Measured properties

compound, source, electron mobility [cm²/(V s)]
"InP (F-43m, 295 K)", measured, 4600
"Bi0.998V0.994Mo0.006O4 (C2/c, 5e+15 carriers per cm³, Hall, 300 K)", measured, 0.2
"ScN (Fm-3m, 3.7e+18 carriers per cm³, Hall, 295 K)", measured, 284
"Ca2N (R-3m, 1.4e+22 carriers per cm³, Hall, 300 K)", measured, 160
"VFe0.90Sb (F-43m, 1.6e+20 carriers per cm³, Hall, 300 K)", measured, 41
"ZrCo0.94Pd0.06Bi (F-43m, 97.9% dense, 5e+20 carriers per cm³, Hall, 295 K)", measured, 10
"Mg2Sn (Fm-3m, 295 K)", measured, 370
"InAs0.5P0.5 (F-43m, 3.5e+16 carriers per cm³, Hall, 300 K)", measured, 4730